V₂GeN has no band gap: it is a metal. V₃Pt has no band gap: it is a metal.